| Material | E_g (eV) |
|---|---|
| LaHfO2N | 3.35 |
| ZnGeN2 | 3.3 |
| Ca2Si5N8 | 4.96 |
| CuTaN2 | 1.5 |
| Ti3N4 | 0.93 |
| Ca3N2 | 1.55 |
| SrMg3SiN4 | 3.9 |
| Zr3N4 (I-43d) | 1.6 |
| SrSiN2 | 4.2 |
| BaSi2O2N2 | 6.6 |